Cu0.9Au0.1 (Fm-3m) | measured | elastic constant C44 73 GPa